LiCu3TiS4 is characterized by a band gap of 2.23 eV.

HgBi2S4 has a 1.41 eV band gap.

KEuGeS4 is known to have a band gap of approximately 1.71 eV.

Zirconium trisulfide (ZrS3) has a band gap of around 2.1 eV.

What is the band gap of Nd4InSbS9? It is 2.12 eV.

BaHf0.057Zr0.943S3 (E_g = 1.87 eV) is a semiconductor.